Plutonium monosulphide has a 0.24 eV gap. PuB2C is metallic, so its gap is 0 eV.